Reported measurements

MnO (Fm-3m, film, (001) face): Approximate antiferromagnetic ordering (Neel) temperature at the surface of a 2-monolayer MnO(001) film on Ag(001); lower than the 145 K of a 10-monolayer film but above the bulk value of 122 K by measurement -> value 129 K
NiS2 (Pa-3): Néel temperature (type I antiferromagnetic order; centre of a distribution with sigma 7.4 K) of NiS1.50Se0.50, up from about 40 K in pure NiS2 by measurement -> value 45 K
CuGeO3 (Pmma): Spin-Peierls (spin-singlet dimerisation) transition temperature of CuGeO3 with 1.2% of the Cu (not Ge) replaced by Zn; 14.04 K undoped by measurement -> value 12.2 K
Zr2Ni (I4/mcm, polycrystal): Bulk superconducting transition temperature from heat capacity with Fe on 30% of the Ni sites of Zr2Ni (undoped Zr2Ni shows no bulk transition above 1.8 K) by measurement -> value 2.5 K
MnSi (P213): Helimagnetic ordering temperature of MnSi grown from a Mn(1+x)Si feed with nominal x = 0.00, slightly Si-rich through Mn evaporation, where Si-on-Mn antisites (inferred) and Mn vacancies (about 1e-3, by positrons) dominate; the near-stoichiometric x = 0.01 crystal orders at 28.9 K by measurement -> value 29 K
FeSn2 (I4/mcm): Néel temperature (antiferromagnetic order) of bulk FeSn2, the thick limit against which thin films are compared by measurement -> value 378 K
FeCu2SnSe4 (I-42m): Néel temperature (antiferromagnetic order, approximate) of Cu2FeSnSe4 with no Fe replaced by Mn (x = 0); the fully replaced end member Cu2MnSnSe4 is instead a spin glass freezing at about 22 K by measurement -> value 19 K
Cu3P (P63cm, polycrystal): Temperature of the structural transition seen as a resistivity drop on cooling in strongly copper-deficient Cu2.43P, against 190 K in Cu2.79P, where diffraction shows a modulated ordering of copper vacancies along c at that temperature by measurement -> value 180 K